Zn0.83Cd0.17Se is a semiconductor whose energy gap is 2.49 eV.

Take the energy gap of MnCdTe2 to be 2.1 eV.

The valence and conduction bands of Zn0.92Cd0.08Se are separated by approximately 2.61 eV.

Cd(LuS2)2 is known to have an energy gap of 2.5 eV.

The energy gap of Eu(CdSb)2 (0.52 eV) is narrower than that of CdGa2Se4 (2.43 eV).

The energy gap in Zn0.33Cd0.67Se amounts to 1.99 eV.

Cs2Cd3Te4 (E_g = 2.45 eV) is a semiconductor.

The energy gap of Cd is 0 eV, as it is metallic.

Cd0.97Be0.03Te is characterized by an energy gap of 1.61 eV.